{"formula": "SiO2 (P3121): Initial (zero-pressure) slope of the frequency of the 206 cm-1 A1 Raman mode of alpha-quartz with hydrostatic pressure, at room temperature; positive means the mode stiffens on compression", "source": "lab-measured", "value [cm-1/GPa]": 30.7}
{"formula": "C2H6O6 (P21/c, powder): Pressure slope dν/dP of the Raman coupled water bending mode at 1630 cm-1 in α-oxalic acid dihydrate, from ambient pressure to 2 GPa (phase I); positive means stiffening under compression", "source": "lab-measured", "value [cm-1/GPa]": 1.4}
{"formula": "CaZnF4 (I41/a, scheelite): Ag 138 cm-1, slope over 0-1.5 GPa", "source": "lab-measured", "value [cm-1/GPa]": 1.33}
{"formula": "CdAl2S4 (I-4, 295 K): Linear pressure coefficient dω/dP at zero pressure (quadratic fit, uncertainty 0.8) of the B Raman mode at 408.6 cm-1, seen from 3.3 GPa upward; positive means it stiffens under hydrostatic compression", "source": "lab-measured", "value [cm-1/GPa]": 1.5}
{"formula": "MgTiO3 (R-3, powder): Pressure slope of the Ag Raman mode at 352 cm-1 (O-Ti-O bend); the frequency rises on compression, linear fit to 31 GPa at room temperature", "source": "lab-measured", "value [cm-1/GPa]": 2.513}
{"formula": "Sb2S3 (Pnma, powder, 300 K): Slope of the 202 cm-1 B1g Raman mode's frequency under hydrostatic pressure (not uniaxial stress); positive means stiffening on compression", "source": "lab-measured", "value [cm-1/GPa]": 2.6}
{"formula": "MoSe2 (P63/mmc, 2H): E1g", "source": "lab-measured", "value [cm-1/GPa]": 1.68}
{"formula": "BaF2 (Fm-3m, fluorite, 300 K): T2g, dnu/dp", "source": "lab-measured", "value [cm-1/GPa]": 6.2}
{"formula": "ZrSiS (P4/nmm, tetragonal PbFCl-type): A1g(2) at 303 cm-1", "source": "lab-measured", "value [cm-1/GPa]": 2.04}
{"formula": "La2(WO4)3 (C2/c, powder, alpha, modulated scheelite-type, 300 K): Ag stretching mode at 823 cm-1", "source": "lab-measured", "value [cm-1/GPa]": 1.93}
{"formula": "CaF2 (Fm-3m, powder, 295 K): Pressure coefficient of the T2g Raman mode's wavenumber (322.5 cm-1 at 0.5 GPa), linear fit over 0.5 to 7.5 GPa of hydrostatic pressure at room temperature; positive means it stiffens on compression", "source": "lab-measured", "value [cm-1/GPa]": 7.21}
{"formula": "C4H10N2O4 (P212121): Initial change in wavenumber per GPa of hydrostatic pressure of the 3112 cm-1 asymmetric NH3+ stretching Raman mode of L-asparagine monohydrate (linear term of a quadratic fit with +0.8 cm-1/GPa2, spanning transitions reported at about 0.1, 0.6 and 1.3 GPa; negative = softening)", "source": "lab-measured", "value [cm-1/GPa]": -9.2}
{"formula": "Ni(HO)2 (P-3m1, powder): Slope with pressure, dω/dP, of the Raman-active A1g lattice (Ni–O) mode of β-Ni(OH)2, from a linear fit to diamond-anvil-cell data (compression on all sides, not biaxial strain); positive means the mode stiffens under compression; uncertainty ±2.44", "source": "lab-measured", "value [cm-1/GPa]": 5.56}
{"formula": "ScVO4 (I41/amd, powder): Pressure coefficient dω/dP of the ν4(B1g) VO4 bending Raman mode (494.1 cm-1 at ambient pressure) of zircon-type ScVO4, hydrostatic compression to about 8 GPa; positive means the frequency rises with pressure", "source": "lab-measured", "value [cm-1/GPa]": 2.62}
{"formula": "MgCO3 (R-3c, polycrystal, 300 K): Pressure slope of the upper Raman-active lattice mode (Eg, 329 cm-1 at zero pressure) of magnesite under quasi-hydrostatic compression, not biaxial strain; positive means the frequency rises with pressure (uncertainty 0.1)", "source": "lab-measured", "value [cm-1/GPa]": 4.7}
{"formula": "MgTiO3 (R-3, powder, 295 K): Pressure slope of the Ag Raman mode at 487 cm-1 (O-Ti-O bend), linear fit from 0 to 31 GPa; positive means the frequency rises on compression", "source": "lab-measured", "value [cm-1/GPa]": 4.143}